Experimental results

Bi2Ga4O9 (Pbam, at 77 K, by ²⁰⁹Bi nuclear quadrupole resonance, on a powder, for Bi) | experimental | field gradient asymmetry 0.059
LaNbO4 (C2/c, by nuclear magnetic resonance, on a powder, for La) | experimental | field gradient asymmetry 0.44